When InSb (F-43m, zinc blende) is measured, the highest zone-centre phonon is 180 cm⁻¹.

Researchers measured CoPS3 (C2/m, nanostructure, 1 layer, 295 K) and found that its highest zone-centre phonon is 585 cm⁻¹.

Researchers measured Si0.14Ge0.86 (Fd-3m, diamond-type random alloy) and found that its highest zone-centre phonon is 459 cm⁻¹.

Researchers measured LaTaO4 (P21/c, polycrystal, 97.5% dense) and found that its highest zone-centre phonon is 832 cm⁻¹.

When Si3N4 (P63/m) is measured, the highest zone-centre phonon is 1047 cm⁻¹.

When Hg4BiS2Cl5 (P21, powder) is measured, the highest zone-centre phonon is 326 cm⁻¹.

When GaAs0.19P0.81 (F-43m) is measured, the highest zone-centre phonon is 378 cm⁻¹.

When InSb0.12As0.88 (F-43m, zinc blende) is measured, the highest zone-centre phonon is 213.8 cm⁻¹.

When Zn3P2 (P42/nmc) is measured, the highest zone-centre phonon is 362 cm⁻¹.

Researchers measured HfNCl (R-3m) and found that its highest zone-centre phonon is 633 cm⁻¹.

When AgReO4 (I41/a, powder) is measured, the highest zone-centre phonon is 943 cm⁻¹.

When Y2Ir2O7 (Fd-3m, polycrystal, 295 K) is measured, the highest zone-centre phonon is 700 cm⁻¹.

When AgC2S2(OF)6 (P-1) is measured, the highest zone-centre phonon is 1278 cm⁻¹.

When MnF2 (P42/mnm, rutile, antiferromagnetic, 5 K) is measured, the highest zone-centre phonon is 480.5 cm⁻¹.

When GeBi2Te4 (R-3m, 300 K) is measured, the highest zone-centre phonon is 152 cm⁻¹.

Researchers measured Ba3V4O13 (C2/c, powder) and found that its highest zone-centre phonon is 967 cm⁻¹.

Researchers measured CaS (Fm-3m) and found that its highest zone-centre phonon is 229 cm⁻¹.

Researchers measured Y3Fe5O12 (Ia-3d) and found that its highest zone-centre phonon is 739 cm⁻¹.

Researchers measured Ba2NiWO6 (Fm-3m, powder) and found that its highest zone-centre phonon is 816 cm⁻¹.

Researchers measured SrMnO3 (Pm-3m, polycrystal, 95.8% dense, 80 K) and found that its highest zone-centre phonon is 508 cm⁻¹.

Researchers measured PtN2 (Pa-3) and found that its highest zone-centre phonon is 891 cm⁻¹.

When Zn0.79Mn0.21Se (F-43m, 80 K) is measured, the highest zone-centre phonon is 224.9 cm⁻¹.

When SmAsO4 (I41/amd) is measured, the highest zone-centre phonon is 879 cm⁻¹.

Researchers measured CsAlCl4 (Pnma) and found that its highest zone-centre phonon is 503 cm⁻¹.

Researchers measured CaIrO3 (Cmcm, powder) and found that its highest zone-centre phonon is 712 cm⁻¹.

Researchers measured CsI (Pm-3m) and found that its highest zone-centre phonon is 63.71 cm⁻¹.

Researchers measured Mg2TiO4 (Fd-3m) and found that its highest zone-centre phonon is 728 cm⁻¹.

When MoO2 (P21/c, film, monoclinic) is measured, the highest zone-centre phonon is 740 cm⁻¹.

Researchers measured NiFe2O4 (Fd-3m, film, inverse spinel with short-range B-site order, 300 K) and found that its highest zone-centre phonon is 710 cm⁻¹.

When LuFeO3 (Pnma) is measured, the highest zone-centre phonon is 654 cm⁻¹.

When Li4GeO4 (Cmcm, powder) is measured, the highest zone-centre phonon is 763 cm⁻¹.

Researchers measured Ba2MgWO6 (Fm-3m, powder) and found that its highest zone-centre phonon is 812 cm⁻¹.